DyMn2O5
Bandgap: 1.78 eV

manganese silicide (MnSi)
Bandgap: 0 eV

holmium manganite (HoMnO3)
Bandgap: 1.35 eV

MnZn(GeN2)2
Bandgap: 2.6 eV